The accepted value for the bandgap of Y2Cl3 is 1.14 eV.

CdSnSCl2 is a semiconductor with a bandgap of about 2.87 eV.

CeCo9Si4 is a metallic conductor, and has no bandgap.

$E_g$(Cs2NaY0.997Ce0.003Br6) = 6.16 eV.

CeN is a metal, with no bandgap.

CeAlPd has a bandgap of 0 eV. It is a metal.